Reported measurements

- Ba2Zn3As2O2 (I4/mmm): unit cell (experimental) a = 4.22 Å
- TiZn3H6C6N9F7 (Cm, 296 K): unit cell (experimental) 13.39 Å³ per atom
- Hg0.82Ba2Ca2Cu3.18O8.13 (P4/mmm): unit cell (experimental) c = 15.832 Å
- YCu3Rh4O12 (Im-3, powder, 295 K): unit cell (experimental) a = 7.408 Å
- Ca3In2As4 (Pnnm): unit cell (experimental) b = 16.212 Å
- Mg2MnGa3 (Cmcm): unit cell (experimental) a = 5.432 Å
- GdCuGe (P63mc): unit cell (experimental) a = 4.232 Å, c = 7.537 Å
- SrMgF4 (P21/m): unit cell (experimental) 13.31 Å³ per atom
- MgInCu4 (F-43m): unit cell (experimental) a = 7.059 Å
- NaGdGeO4 (Pnma, polycrystal, 295 K): unit cell (experimental) a = 11.549 Å, b = 6.533 Å, c = 5.301 Å
- TeO2 (P41212, powder): unit cell (experimental) a = 4.809 Å, c = 7.61 Å
- Ru2C19O9F10 (P-1, 173 K): unit cell (experimental) 13.68 Å³ per atom
- Fe1.902Si0.924Ni0.075P0.085Cr0.010Co0.003 (Pm-3m): unit cell (experimental) a = 2.831 Å
- BaSi2 (P-3m1, polycrystal): unit cell (experimental) a = 4.065 Å, c = 5.347 Å
- C4H5N2 (P21/c, 293 K): unit cell (experimental) 9.41 Å³ per atom
- Mn0.083Pt0.917 (Fm-3m): unit cell (experimental) a = 3.916 Å